Values from experiment

By experiment, one obtains for I (Cmce, 100 K) a unit cell of a = 7.16 Å, b = 4.69 Å, c = 9.8 Å, 41.1 Å³ per atom.

By experiment, one obtains for Mg2TiO4 (Fd-3m) a unit cell of a = 8.45 Å.

Measurements on CsNO2 (P3121, powder) yield a unit cell of a = 5.87 Å, c = 7.83 Å.

Measurements on NiH8C4N3ClO4 (P212121, 293 K) yield a unit cell of a = 8.36 Å, b = 9.04 Å, c = 12.05 Å, 10.8 Å³ per atom.

By experiment, one obtains for V6NiH16C4N4O14 (Cmce, 296 K) a unit cell of a = 16.6 Å, b = 6.62 Å, c = 17.12 Å, 10.4 Å³ per atom.

Measurements on DyNiAl4 (Cmcm, polycrystal, 1.6 K) yield a unit cell of a = 4.04 Å, b = 15.32 Å, c = 6.59 Å.

Measurements on LaNiO3 (R-3c, powder, rhombohedral perovskite, hexagonal setting, 300 K) yield a unit cell of a = 5.46 Å.

By experiment, one obtains for RbV3O8 (P21/m) a unit cell of b = 8.44 Å.